- Er2Si3Rh (P-62c): unit cell (measured) a = 8.078 Å, c = 7.748 Å, 18.24 Å³ per atom
- Rb2TeO3 (C2/m): unit cell (measured) 22.73 Å³ per atom
- Dy2Ni2Al (Immm, polycrystal): unit cell (measured) c = 8.325 Å
- Al1.99Fe0.01SiO5 (Pnma): unit cell (measured) b = 5.766 Å
- Ti0.965Re0.035S2 (P-3m1): unit cell (measured) c = 5.69 Å
- CeH3CSO7 (P41, 293 K): unit cell (measured) a = 6.995 Å, c = 11.774 Å, 11.08 Å³ per atom
- LiB11H12C (Pca21): unit cell (measured) a = 9.667 Å, b = 9.489 Å, c = 9.727 Å, 8.92 Å³ per atom
- CaCu3Ru4O12 (Im-3): unit cell (measured) a = 7.41 Å